La2Rh3Ge5 is a metal, with no bandgap. With a bandgap of about 3.27 eV, Cs2HgGe3S8 is a wide-gap material. Na2MnGe2Se6 exhibits a bandgap of 1.93 eV. The bandgap in Cu2GeS0.6Se2.4 amounts to 1.07 eV.